The bandgap is 0 eV for SrCu2Sb2 and 1.48 eV for Pb9Sb22S42.